The band gap is 1.65 eV for Sr1.3Pb0.7GeSe4, 2.05 eV for Cu2CdGeS4, 0.53 eV for CdGeAs2 and 0 eV for Ca3Ir4Ge13.